formula, source, optical gap [eV]
"NbBiO4 (P-1, at an unstated temperature, by diffuse reflectance, on a polycrystal)", measured, 3.36
"ThSO (P4/nmm, at an unstated temperature, by optical absorption, on a single crystal)", measured, 2.22
"CuNbO3 (C2/m, at an unstated temperature)", measured, 2.0
"GaSe (P-6m2, monolayer, single tetralayer (Se-Ga-Ga-Se), cathodoluminescence)", measured, 3.3
"Sc2S3 (Fddd, at an unstated temperature, by diffuse reflectance, on a powder)", measured, 2.53
"Ag2WO4 (Pnn2, at an unstated temperature, on a commercial sample)", measured, 3.22
"YNbO4 (C2/c, at an unstated temperature, from Tauc plots of transmittance, on a single crystal)", measured, 4.4
"TaNO (C2/m, roughly, at an unstated temperature)", measured, 2.15
"HfO2 (P21/c, film, 10 nm, VUV ellipsometry)", measured, 5.9
"GeO2 (P42/mnm, film, (100) face, optical transmittance)", measured, 5.12
"WS1.87Se0.31 (P-6m2, 1 layer, optical absorption edge)", measured, 1.88
"Bi2MoO6 (Pca21, from a Tauc plot for direct transitions, at an unstated temperature, by diffuse reflectance, on a powder of nanoparticles)", measured, 2.73
"Sr0.194Ca0.776La0.03SnO3 (Pnma, film, Transmission and reflection)", measured, 4.66
"Nb2SnO6 (C2/c, roughly, with about 2.45 eV in most powders from a flux, at an unstated temperature, by diffuse reflectance)", measured, 2.33
"ZnAgPS4 (Pna21, at an unstated temperature)", measured, 2.76
"KCl (Fm-3m, lowest absorption peak)", measured, 7.8
"V2O5 (Pmmn, film, 110 nm, optical transmittance)", measured, 2.39
"Zn0.9Al0.05Hf0.05O (P63mc, doped, wurtzite, optical transmission, 300 K)", measured, 3.62
"Cs2HgSe2 (Pbam, powder, diffuse reflectance onset)", measured, 2.9
"Li2ZrTeO6 (R3, at an unstated temperature)", measured, 4.06
"KBiSe2 (R-3m, at room temperature, by diffuse reflectance, on a powder)", measured, 1.09
"ErCrO3 (Pnma, from a Tauc plot for a direct gap, at an unstated temperature, by diffuse reflectance, on a powder)", measured, 3.28
"Cd0.97Ni0.03O (Fm-3m, film, optical transmittance)", measured, 2.52
"WSe2 (P-6m2, film, 1 layer, photoluminescence of the neutral exciton, 0 K)", measured, 1.74